The valence and conduction bands of NiCl2 are separated by 4.7 eV.

What is the band gap of Bi2ClIO2? It is about 1.86 eV.

For Cs5Cu3Cl6I2, the band gap is 3.74 eV.

CsPbBr0.6Cl2.4 has a band gap of 2.79 eV.

Consider CrOCl, which has a band gap of around 2.8 eV.

The band gap of Ca2FeClO3 (2.19 eV) is narrower than that of BaBiClO2 (3.71 eV).

Another example is Cs3Bi2Cl9, with a band gap of approximately 3.28 eV.

CsPbBr1.8Cl1.2 possesses a band gap of around 2.53 eV.

The valence and conduction bands of Nb3Cl8 are separated by around 1.12 eV.